Table 8. Band gap of some solids
Material	$E_g$ (eV)
lanthanum titanium trioxide	0.2
lanthanum gallium oxide (LaGaO3)	4.4
La3Pd4Si4	0
La2C2I2	0
LaZn3P3	0.4
AgLa3GeS7	2.5